La3Pd5Si
Bandgap: 0 eV

Ca2Si5N8
Bandgap: 4.96 eV